Ta₃Pb has no bandgap: it is a metal. For LiNb0.94Ta0.06O3, Eg = 3.87 eV. The bandgap in TaIrSn amounts to around 2.4 eV. Eg(LiNb0.75Ta0.25O3) = 4.1 eV.